ZnSc₂Se₄'s energy gap is around 1.35 eV. For scandium tribromide, $E_g$ = 3.5 eV. B₂OsSc is a metal ($E_g$ = 0 eV). CsSc(SeO₃)₂ is characterized by an energy gap of around 5.2 eV. PdSc is a metal, with no energy gap. The valence and conduction bands of praseodymium scandium oxide (PrScO₃) are separated by 4.74 eV.